The band gap is 5.9 eV in NaI, against 1.29 eV in Cs2SnI5.28Br0.72. For Rb2SnBr5.5I0.5, E_g = 2.29 eV. LuI3's band gap is 4.2 eV. SbI3 is a semiconductor. Its band gap is approximately 2.3 eV. Take the band gap of RhI3 to be approximately 1.2 eV. The band gap of I (1.3 eV) is narrower than that of LaI3 (3.3 eV). How wide is the band gap in AgBiI4? It's 1.72 eV. Cs2TiI2Br4 is characterized by a band gap of 1.38 eV.